Consider lithium thiogermanate (Li4GeS4), which has a forbidden gap of 4.13 eV.

The accepted value for the forbidden gap of lithium triniobate (LiNb3O8) is 3.71 eV.

K0.8Ti1.73Li0.27O4's forbidden gap is about 3.79 eV.

For Li2MnSn3S8, the forbidden gap is 1.28 eV.

What is the forbidden gap of Li3CuO3? It is around 0.88 eV.

How wide is the forbidden gap in lithium carbonate (Li2CO3)? It's 7.5 eV.

With a forbidden gap of 4.65 eV, trilithium tantalate (Li3TaO4) is a wide-gap material.

Li3Sb (hexagonal) is a semiconductor whose forbidden gap is 1.0 eV.

The accepted value for the forbidden gap of Li2ZnSiS4 is around 3.9 eV.

Li2CdSiS4 exhibits a forbidden gap of about 3.76 eV.